Experimental results

formula & method & exciton binding [eV] \\
\hline
GaAs (F-43m, at 2 K, from the Rydberg series in transmission, on a high-purity wafer) & experiment & 0.0042 \\
Sb2Se3 (Pnma, for the direct exciton, at a low temperature, by photoreflectance, on a single crystal) & experiment & 0.013 \\